ScPt₂ has no band gap: it is a metal.

It takes approximately 1.3 eV to lift an electron across the band gap of Cs₂PtI₆.

The band gap of UPt₃ is 0 eV, as it is metallic.

Au0.5Pt0.5 has a band gap of 0 eV. It is a metal.